cuprous azide
Band gap: 4.17 eV

vanadium mononitride (VN)
Band gap: 0 eV

lutetium nitride (LuN)
Band gap: 1.6 eV

dibarium nitride
Band gap: 0 eV

tricopper nitride (Cu3N)
Band gap: 1.75 eV

LaN5Si3
Band gap: 4.5 eV

Ca6As1.01Sb0.99N2
Band gap: 1.5 eV

C14H14N2O2
Band gap: 2.5 eV

SnC2(SN)2
Band gap: 3.37 eV

Zr2.86N3.52O0.48
Band gap: 1.75 eV